Experimental results

| formula | value [A], measured |
|---|---|
| MnPd3 (I4/mmm, powder, 295 K): Lattice constant c (16-atom cell) of paramagnetic MnPd3 at 295 K, above the 200 K Neel temperature (Mn spins disordered, not absent; includes thermal expansion) | 15.624 |